Pd₂SnTm
Band gap: 0 eV

ScPdSb
Band gap: 0.23 eV

BiPd
Band gap: 0 eV

PdSc
Band gap: 0 eV

Pd₂Sn
Band gap: 0 eV

ThPd₂B₂C
Band gap: 0 eV